Table 5. Band-gap energy of some solids
Material	E_g (eV)
In4SnSe4	1.6
tritin tetranitride (Sn3N4)	1.55
Rb2Sn4S9	2.56
stannic sulfide (SnS2)	2.2